MgSe has a 4.05 eV bandgap. What is the bandgap of Ba2CoO2Ag2Se2? It is around 1.49 eV. The accepted value for the bandgap of GaV4Se8 is around 0.17 eV. For SiSe2, Eg = 2.4 eV.